The band-gap energy is 6.0 eV for LaScO₃, 0 eV for LaCu₂Si₂, 0 eV for La₅Rh₄, 3.84 eV for La₃WO₆Cl₃, 1.38 eV for La₂Mn₂Se₂O₃, 0 eV for La₅Ge₃, 0 eV for LaPt₂, 0 eV for Ge₂Ir₂La, 4.7 eV for BaLa₂ZnO₅ and 0 eV for LaCuGa₃.